Consider Tl0.8In0.8Sn0.2Se2, which has a band gap of approximately 1.79 eV.

Consider InSb2S4Cl, which has a band gap of 1.8 eV.

The conduction band of thallium indium selenide (TlInSe2) lies 1.21 eV above its valence band.

Zn4In2S7 is a semiconductor with a band gap of about 2.79 eV.

$E_g$(Ga1.04In0.96P2) = 1.9 eV.

Tetraindium tritelluride is a narrow-gap material. Its band gap is around 0.48 eV.